TmMo₆Se₈ has no band gap: it is a metal.

TmNiSb is a narrow-gap material whose band gap is around 0.26 eV.

TmMo₆S₈ has a band gap of 0 eV. It is a metal.

TmSbPd has a band gap of around 0.09 eV.